BaGa2GeS6 (R3) was studied experimentally, and its nanoindentation hardness equals 4.66 GPa.